Na2HC3N3O3 has a 5.06 eV band gap. For LiVO3, the band gap is 3.1 eV. The band gap is 4.4 eV in CaSnO3, against 3.2 eV in Sr2MnGe2OS6. Al23O27N5 exhibits a band gap of around 6.2 eV. The band gap in Be2SiO4 amounts to about 8.5 eV. Another example is CsNdNb2O7, with a band gap of 3.64 eV. The band gap in CsAu(IO3)4 amounts to approximately 2.6 eV. K0.3MoO3 and V2PbO6 have band gaps of 0.15 and 2.6 eV, respectively.